Reported measurements

Ba2BiSbO6 (Fm-3m, powder): Temperature of the structural (octahedral-tilt) transition of Ba2BiSbO6 between monoclinic I2/m, i.e. C2/m (stable below), and rhombohedral R-3 (stable above); both are tilted forms of the cubic Fm-3m phase | measured | value 250 K
Ta2NiO6 (P42/mnm, powder): Exchange constant J/kB between neighbouring Ni spins (S = 1) along the <110> Ni-O-O-Ni chains of NiTa2O6, for a pair energy of -J Si·Sj; negative means antiparallel spins are lower in energy | measured | value -18.92 K
Fe2N (P-31m, powder): Ferromagnetic Curie temperature of epsilon-Fe2(N0.715C0.285)0.92, with carbon in place of 28.5% of the nitrogen; higher than the 222 K of carbon-free epsilon-Fe2N0.91 with nearly the same interstitial content | measured | value 336 K
BaTiO3 (Amm2, powder): Temperature of the ferroelectric rhombohedral to ferroelectric orthorhombic (Amm2) transition of BaTiO3 with 35% of Ba replaced by Sr; it falls as Sr is added | measured | value 174 K
GdB6 (Pm-3m): Spin-glass freezing temperature (magnetization maximum, onset of the ZFC/FC splitting) of Gd1-xLaxB6 with x = 0.27 of the Gd replaced by La; La destroys the long-range antiferromagnetic order that pure GdB6 has below 15.5 K | measured | value 10.5 K
MnNi (Pm-3m, polycrystal): Martensite start temperature, at which the cubic phase begins to turn into tetragonal L10 on cooling, in Ni50Mn45In5 (about 10% of the Mn of NiMn replaced by In); it falls as In is added | measured | value 760 K
Mn(NbS2)4 (P63/mmc): Magnetic ordering temperature (approximate) under 10 GPa of quasi-hydrostatic compression, not uniaxial; it falls continuously from the ferromagnetic Curie point of 104 K at ambient pressure. The kind of order at 10 GPa was not measured directly (the authors infer antiferromagnetic) | measured | value 75 K
CaMn2P2 (P-3m1): Néel temperature of CaMn2P2: first-order transition to an antiferromagnetic cycloid with propagation vector (1/6, 1/6, 0), spins in the ab plane turning by 60° between neighbours of each Mn plane, the two Mn planes of a bilayer antiparallel | measured | value 70 K
MnS2 (Pa-3): Neel temperature of MnS2, below which the high-spin (S = 5/2) Mn2+ moments order as a type-III fcc antiferromagnet with propagation vector (1, 1/2, 0) | measured | value 48.2 K
NaCN (Pmmn, powder): Antiferroelectric ordering temperature of the CN dipoles, Immm to Pmmn, with 6% of the Na in NaCN replaced by K (172 K in pure NaCN) | measured | value 156 K
Fe4O5 (Cmcm): Approximate temperature at which charge-order superlattice reflections first appear on cooling Cmcm Fe4O5 under 2 GPa of hydrostatic compression (order of the Fe4O5-III type), raised from the 150 K charge-ordering temperature at ambient pressure | measured | value 200 K
LaGaO3 (R-3c, powder): Temperature of the first-order transition from orthorhombic Pbnm (below) to rhombohedral R-3c (above) in LaGaO3 with 2% of the Ga replaced by Sc; Sc raises it from 430.1 K in the Sc-free powder (both hold 0.25% Eu on the La site) | measured | value 491 K